Take the energy gap of osmium(IV) sulfide to be around 2.0 eV. The valence and conduction bands of Sr2SiS4 are separated by 4.35 eV. The energy gap of HfSiS is 0 eV, as it is metallic. Germanium(II) sulfide (GeS) is characterized by an energy gap of approximately 1.65 eV. E_g(SnS0.3Se0.7) = 0.91 eV. The conduction band of Cs2InP2S7 lies approximately 3.24 eV above its valence band. The conduction band of BaPrCuS3 lies about 2.1 eV above its valence band. The accepted value for the energy gap of Tl2SnS3 is 1.44 eV. Platinum disulfide (PtS2) has a 0.95 eV energy gap. Mercury sulfide (HgS) is a semiconductor with an energy gap of 2.0 eV.